The gap is 1.42 eV for GaAs, 4.85 eV for Ga2O3 (β), 0.94 eV for Al0.2Ga0.8Sb, 0 eV for Mn2CoGa, 3.1 eV for Ga4SnS7 and 2.19 eV for Ga0.8In1.2Se3.